It takes 1.69 eV to lift an electron across the band gap of CeV₂BiO₈.

Sr₂V₂O₇ has a band gap of about 2.97 eV.

V₃Al has a band gap of 0 eV. It is a metal.

VN0.80 is a metal, with no band gap.

It takes 3.61 eV to lift an electron across the band gap of ScV0.4P0.6O4.

OsV₃ has a band gap of 0 eV. It is a metal.